Values from experiment

Experiments find that LuFe4Al8 (I4/mmm, for Fe) has an ordered moment of 1.3 μB.
Experiments find that LaPr3(CoP)8 (I4/mmm, for Pr, 4 K) has an ordered moment of 3.1 μB.
Experiment gives TmMn2Ge2 (I4/mmm, polycrystal, for Mn, 2 K) an ordered moment of 2.28 μB.
Experiments find that TmMn6Ge6 (P6/mmm, for Mn, 2 K) has an ordered moment of 1.81 μB.
Experiments find that TbFe2Ge2 (I4/mmm, powder, ThCr2Si2-type tetragonal, for Tb, 1.5 K) has an ordered moment of 7.68 μB.
Experiments find that LaCrGe3 (P63/mmc, hexagonal BaNiO3-type, for Cr) has an ordered moment of 1.25 μB.
Experiments find that CuF2 (P21/c, powder, monoclinic distorted rutile, for Cu) has an ordered moment of 0.75 μB.
Experiments find that CeCo2P2 (I4/mmm, powder, for Co, 2 K) has an ordered moment of 0.94 μB.
Experiment gives Nd2MnGaO6 (Pnma, for Mn, 5 K) an ordered moment of 2.8 μB.
Experiment gives La2Co2Se2O3 (I4/mmm, powder, for Co) an ordered moment of 3.29 μB.
Experiment gives Ba2La2Co(TeO6)2 (R-3, powder, for Co, 1.6 K) an ordered moment of 0.63 μB.
Experiment gives FeS (P-62c, for Fe) an ordered moment of 3.21 μB.
Experiments find that Cr6Ge6Tb (P6/mmm, by neutron diffraction, on a powder, for Tb) has an ordered moment of 8.74 μB.
Experiment gives LuNiO3 (Pnma, the larger of two Ni sites' moments, at 2 K, by neutron diffraction, on a powder, for Ni) an ordered moment of 1.4 μB.
Experiments find that MnNiSb (F-43m, at 15 K, by polarised neutron scattering, for Ni) has an ordered moment of 0.19 μB.
Experiments find that Fe2P (P-62m, for Fe, 77 K) has an ordered moment of 0.92 μB.
Experiment gives Ni (Fm-3m, for Ni) an ordered moment of 0.62 μB.
Experiment gives Sr2TmRuO6 (P21/c, powder, for Tm, 10 K) an ordered moment of 1.4 μB.
Experiment gives PdSb2Tb (P4/nmm, the amplitude of a sine-wave modulated moment, at 1.4 K, by neutron diffraction, on a powder, for Tb) an ordered moment of 8.61 μB.
Experiments find that LiNi0.5Mn1.5O4 (P4332, powder, cation-ordered cubic spinel, for Mn, 5 K) has an ordered moment of 2.8 μB.
Experiment gives UAs2 (P4/nmm, for U) an ordered moment of 1.61 μB.
Experiments find that RbFeO2 (Pbca, powder, for Fe) has an ordered moment of 3.925 μB.
Experiments find that V2PO5 (C2/c, for V, 4 K) has an ordered moment of 1.2 μB.
Experiment gives CoAl2O4 (Fd-3m, powder, spinel, for Co, 1.6 K) an ordered moment of 2.4 μB.